The conduction band of Cu2.95SbSe4 lies 0.29 eV above its valence band.

Al0.2Ga0.8Sb is characterized by a forbidden gap of around 0.94 eV.

For Rb7Sb3Cl16, the forbidden gap is 3.27 eV.

Silver antimony sulfide (AgSbS2) has a 1.72 eV forbidden gap.

Eu(CdSb)2 is known to have a forbidden gap of 0.52 eV.

For GST, the forbidden gap is 0.5 eV.